| Crystal | Gap (eV) |
|---|---|
| SnTe(PbSe)₄ | 0.14 |
| Al0.08In1.92Se3 | 1.8 |
| Ba₂AsSbSe₅ | 1.43 |
| Cu₂NiSnSe₄ | 1.1 |
| BaIn₂Se₄ | 2.62 |
| GeSe₂ | 2.5 |